The accepted value for the band gap of Al0.25Ga0.25In0.5P is 2.25 eV.

EuNi2P4 is a metal (Eg = 0 eV).

Boron phosphide (BP) possesses a band gap of about 2.0 eV.

With a band gap of 2.71 eV, Ag5P(S2Cl)2 is a semiconductor.